BaPd(SeO3)2 exhibits a band gap of about 2.15 eV. BaZnGeSe4 exhibits a band gap of about 2.46 eV. For Ba2Si5N8, the band gap is about 4.43 eV. BaIrO3 (E_g = 0.15 eV) is a narrow-gap material.